| Material | Bandgap (eV) |
|---|---|
| AuSn2 | 0 |
| CaLiAu | 0 |
| RbAuCl4 | 2.37 |
| Au5Al2 | 0 |